| compound | value [uOhm cm], experimental |
|---|---|
| Te2Pd (P-3m1): Residual resistivity at 2 K of PdTe2 with 9% of the Pd replaced by Pt (Pd0.91Pt0.09Te2), up from 0.75 uOhm cm in a Pt-free crystal | 16.3 |
| Nb3Sn (Pm-3n, film): Residual resistivity just above the superconducting transition of a co-evaporated Nb3Sn film with 1.5 at% Ga, up from 10 uOhm cm in the undoped film of the same series | 34 |